BaZrO3
Band-gap energy: 5.3 eV

Ti0.99Sn0.01O2
Band-gap energy: 3.32 eV

Ba2TbBiO6
Band-gap energy: 0.92 eV

YbNbO4
Band-gap energy: 4.9 eV